Cu0.75Ag0.2InTe2
Forbidden gap: 0.93 eV

Li0.5Ag0.5GaSe2
Forbidden gap: 2.2 eV

silver tungsten oxide (Ag2WO4)
Forbidden gap: 3.21 eV

Li5AlSe4
Forbidden gap: 3.65 eV

dialuminum triselenide
Forbidden gap: 3.1 eV

Al0.08In1.92Se3
Forbidden gap: 1.8 eV